Reported measurements

| composition | value [cm-1/GPa], lab-measured |
|---|---|
| ScVO4 (I41/amd, powder): Pressure coefficient dω/dP of the ν2(A1g) VO4 bending Raman mode (356.7 cm-1 at ambient pressure) of zircon-type ScVO4, hydrostatic compression to about 8 GPa; positive means the frequency rises with pressure | 2.06 |
| Al2O3 (R-3c, powder): Pressure slope of the A1g Raman mode at 418.5 cm-1 in corundum; positive means the frequency rises under compression (run to 20 GPa, hydrostatic below 10 GPa) | 1.703 |
| CdAl2S4 (I-4, 295 K): Linear pressure coefficient dω/dP at zero pressure (quadratic fit) of the B Raman mode at 94.9 cm-1 (TO and LO unresolved); positive means it stiffens under hydrostatic compression | 1.5 |
| ScVO4 (I41/amd, powder): Pressure coefficient dω/dP of the lowest T(Eg) translational Raman mode (119.3 cm-1 at ambient pressure) of zircon-type ScVO4, hydrostatic compression to about 8 GPa; positive means the frequency rises with pressure | 0.89 |
| InN (P63mc, film, 295 K): Linear hydrostatic pressure coefficient dω/dP of the E1(TO) mode (476 cm-1 at zero pressure) of wurtzite InN at room temperature; positive means the mode stiffens under compression | 5.3 |
| CuBr (F-43m, 10 K): Linear pressure coefficient of the highest-frequency (gamma) component of the anomalous LO Raman band of zincblende CuBr under hydrostatic pressure (not biaxial strain), from a quadratic fit over 0 to 4 GPa at 10 K; positive means it stiffens on compression | 4.4 |
| SiC (P63mc, 4-layer polytype): Shift of the A1(TO) Raman mode (near 782 cm-1) of 4H-SiC per GPa of uniaxial stress along [0001]; tensile stress is positive, so the mode softens in tension and stiffens in compression | -2.67 |
| EuCrO3 (Pnma, polycrystal): pressure coefficient of the Ag(1) Cr-O antistretching Raman mode | 5.69 |
| FeSb2 (Pnnm, nanostructure, orthorhombic marcasite-type): Ag(2), linear coefficient at zero pressure of quadratic fit | 2.082 |
| C4H10N2O4 (P212121): Rise in wavenumber per GPa of hydrostatic pressure of the 838 cm-1 NH2 out-of-plane Raman mode of L-asparagine monohydrate (linear fit below 2.1 GPa, a range that spans transitions reported at about 0.1, 0.6 and 1.3 GPa; positive = stiffening) | 5.8 |
| HoMnO3 (P63cm, powder, hexagonal, 298 K): E1 IR mode near 313 cm-1 | 3.2 |
| SnSb2Te4 (R-3m): A1g(1), linear coefficient | 4.2 |
| C10H8 (P21/c, 295 K): Pressure coefficient dν/dP of the intramolecular Raman mode at 952.5 cm-1 (ambient); positive = stiffens under hydrostatic pressure | 2.7 |
| AlN (P63mc, wurtzite, 300 K): E2(high) linear coefficient, run 1 (He medium) | 4.9 |
| TlInTe2 (I4/mcm, powder): Linear pressure coefficient dω/dP of the Ag (A1g) Raman mode at 127.5 cm-1, fitted from 0 to 4 GPa hydrostatic pressure; positive means the frequency rises on compression | 1.51 |
| GeO2 (P3221, powder): Pressure slope of the frequency of the 970 cm-1 E(LO) Raman mode of quartz-type GeO2 (zero = no shift detected under compression) | 0 |
| HfSiO4 (I41/amd, powder): Pressure slope dν/dP of the 351.3 cm-1 Eg external Raman mode of hafnon at room temperature; linear fit below 20.6 GPa for powder compressed in a diamond-anvil cell without a pressure medium, not uniaxial stress along [100]; positive means the mode stiffens under compression | 2.7 |
| AlN (P63mc, wurtzite, 300 K): A1(LO) linear coefficient, run 2 (methanol-ethanol medium) | 4 |
| C (P63/mmc, graphite): 2D peak shift per hydrostatic pressure | 12.3 |
| CaF2 (Fm-3m, powder, 295 K): Shift of the T2g Raman mode of cubic CaF2 per GPa of hydrostatic pressure, linear fit over 0.5 to 7.5 GPa in helium at room temperature; positive means the frequency rises under compression | 7.21 |
| HfSiO4 (I41/amd, powder): Pressure slope dν/dP of the 450.3 cm-1 A1g Raman mode (SiO4 bend) of hafnon at room temperature; linear fit below 20.6 GPa for powder compressed in a diamond-anvil cell without a pressure medium, not uniaxial stress along [100]; positive means the mode stiffens under compression | 1.1 |
| Sb2Te3 (R-3m): Pressure coefficient dω/dP of the upper Eg Raman mode at 4.0 GPa hydrostatic pressure (124.3 cm-1 there), linear fit in the rhombohedral phase above the 3.5 GPa slope change, room temperature; positive means the mode stiffens | 2.52 |